Li₃GaP₂ is characterized by a forbidden gap of 2.18 eV. Digallium tritelluride (Ga₂Te₃) is known to have a forbidden gap of 1.1 eV. BaGa₂SiS₆ is characterized by a forbidden gap of 3.75 eV. Ga0.75In0.25Sb and ZnGa₆Pb₅S₁₅ have forbidden gaps of 0.5 and 2.32 eV, respectively. Sr₂GaNbO₆ has a 3.8 eV forbidden gap. GaP0.2As0.8 is a semiconductor. Its forbidden gap is 1.65 eV. Gallium selenide (GaSe) is characterized by a forbidden gap of 2.05 eV. UGa₂ is a metal, with no forbidden gap. ThGa₂ has no forbidden gap: it is a metal.